PbBi2Te4 is a narrow-gap material. Its bandgap is approximately 0.2 eV. CsZnLaTe3 has a bandgap of approximately 2.12 eV. GaTe's bandgap is approximately 1.66 eV. The valence and conduction bands of ZnSe0.91Te0.09 are separated by around 2.42 eV. TeO2 possesses a bandgap of 3.8 eV. The bandgap in GaTe0.65Se0.35 amounts to approximately 1.8 eV.